BaTeO3 (P21/m) exhibits a band gap of about 3.7 eV.

Ga(IO3)3's band gap is approximately 3.94 eV.